Measured properties

CaF2 (Fm-3m): Wavelength of the longest-wavelength of the three d-d absorption bands that eight-coordinated Co2+ introduces within the band gap of CaF2; a transition of the dopant, not the host's band gap by measurement -> value 3 micrometre
CaF2 (Fm-3m): Wavelength of the visible d-d absorption band that eight-coordinated Co2+ introduces within the band gap of CaF2; a transition of the dopant, not the host's band gap by measurement -> value 0.55 micrometre